Li₂SrMn₂N₂ is metallic, so its forbidden gap is 0 eV.

LaMnO₃ ($E_g$ = 1.1 eV) is a semiconductor.

Going from Li₃SrMnN₃ to MnO, the forbidden gap rises from 1.11 eV to 3.6 eV.